MnAlCu2 (Fm-3m, 300 K) by measurement -> elastic constant C12 96.8 GPa
Nd (P63/mmc, 295 K) by measurement -> elastic constant C12 24.6 GPa
GaSe (P-6m2, 295 K) by measurement -> elastic constant C12 29 GPa
ZnTe (F-43m) by measurement -> elastic constant C12 42.3 GPa
Cr (Im-3m, 300 K) by measurement -> elastic constant C12 67.8 GPa
TiC (Fm-3m) by measurement -> elastic constant C12 113 GPa
Fe0.404Ni0.596 (Fm-3m, 4 K) by measurement -> elastic constant C12 150.1 GPa
NaCl (Fm-3m, 300 K) by measurement -> elastic constant C12 13.11 GPa
Ag (Fm-3m, 300 K) by measurement -> elastic constant C12 93.67 GPa
NaF (Fm-3m) by measurement -> elastic constant C12 23.8 GPa
LiTaO3 (R3c, 296 K) by measurement -> elastic constant C12 46.53 GPa
Mn0.98Mg0.01Ca0.01CO3 (R-3c) by measurement -> elastic constant C12 93.4 GPa
Tl (Im-3m, at 523 K, by inelastic neutron scattering) by measurement -> elastic constant C12 39 GPa
Eu3Fe5O12 (Ia-3d) by measurement -> elastic constant C12 107 GPa
V (Im-3m, 298 K) by measurement -> elastic constant C12 120 GPa
Fe0.21Ni0.79 (Fm-3m) by measurement -> elastic constant C12 143 GPa
SiC (P63mc, 6-layer polytype, 300 K) by measurement -> elastic constant C12 111 GPa
Sn (I41/amd) by measurement -> elastic constant C12 59.8 GPa
Mn3Ge (P63/mmc, hexagonal) by measurement -> elastic constant C12 40 GPa
Nb0.91Mo0.09 (Im-3m, 4.2 K) by measurement -> elastic constant C12 132.8 GPa
Y (P63/mmc, 295 K) by measurement -> elastic constant C12 29.2 GPa
BN (P63/mmc, 300 K) by measurement -> elastic constant C12 169 GPa
In4Se3 (Pnnm) by measurement -> elastic constant C12 10.8 GPa
ErVO4 (I41/amd) by measurement -> elastic constant C12 53 GPa